Laboratory data

formula, source, vacancy formation energy [eV]
"W (Im-3m, give or take 0.39, from 300 to 3,633 K, by positron annihilation)", lab-measured, 3.76
"Pt (Fm-3m, by positron annihilation)", lab-measured, 1.35